Some typical values of the energy gap are 0 eV for YbCu2Si2, 0 eV for ZrRuSi, 0 eV for LaNiSi, 3.27 eV for Na2In2SiS6, 2.85 eV for Na4MgSi2Se6, 2.1 eV for Tl2SiSe3, 0 eV for La3Ni4Si4, 4.1 eV for K3Ta3Si2O13, 5.88 eV for SrSi2O2N2 and 4.2 eV for SrSiN2.